EuIr4In2Ge4
Band gap: 0.26 eV

europium(III) oxide
Band gap: 4.3 eV

EuZrS3
Band gap: 1.09 eV

europium(II) orthosilicate
Band gap: 2.5 eV